CaNi2 is a metal, with no forbidden gap. What is the forbidden gap of U6Ni? It has none, as it is a metal. CsNiCl3 exhibits a forbidden gap of 3.51 eV. The forbidden gap of UNi2Ge2 is 0 eV, as it is metallic. YNi5 is a metal, with no forbidden gap. Take the forbidden gap of Ne to be approximately 21.58 eV.